The accepted value for the bandgap of Pb2.2Sn0.8O4 is 2.5 eV.

Ge0.946Sn0.054 is a semiconductor with a bandgap of 0.61 eV.